The accepted value for the band gap of Sr2ZnCu2(SO)2 is about 2.7 eV. SrSn4 is a metal (E_g = 0 eV). SrCd2P2 is a semiconductor whose band gap is about 1.29 eV. Sr3Ti2O7 possesses a band gap of approximately 3.2 eV.